BaNbO(IO₃)₅ is a wide-gap material whose gap is 3.64 eV. The gap in CsNbWO₆ amounts to 3.5 eV. What is the gap of Co₂Nb? It has none, as it is a metal. Nb₂CS₂ is metallic, so its gap is 0 eV. Lu₃NbO₇ exhibits a gap of 3.8 eV. Pb₂Nb₂Se₄O₁₅ possesses a gap of approximately 3.15 eV. Ca₂Nb₂O₇ is a wide-gap material. Its gap is approximately 4.3 eV. Nb₃Te₄ has no gap: it is a metal. What is the gap of Nb₃Al? It has none, as it is a metal. For Nb₃B₂, the gap is zero.